Table 4. Band gap of some solids
Material	Eg (eV)
Li₃SrMnN₃	1.11
Li₂In₂GeSe₆	2.3
LiMgN	3.3
Li₂W₂O₇	4.03
Li0.5Zn0.5Ge1.5Ga0.5N3	3.27
Li₂GeTeO₆	4.65
LiAsSe₂	1.06
LiNb0.25Ta0.75O3	4.18
Li₂La₂Ti₃O₁₀	3.64
Li₂ZnSnS₄	2.87